| Material | Eg (eV) |
|---|---|
| Ba2In2O5 | 2.94 |
| Ga1.8In0.2O3 | 4.36 |
| CeInCu2 | 0 |
| InAs0.81P0.19 | 0.56 |
| UNi2In | 0 |
| Bi3In5 | 0 |